The conduction band of Ti(SnO2)2 lies around 1.5 eV above its valence band. AlSnBO4 possesses a band gap of 3.73 eV. Consider CdSnP2, which has a band gap of approximately 1.17 eV. Consider Pb2.2Sn0.8O4, which has a band gap of 2.5 eV.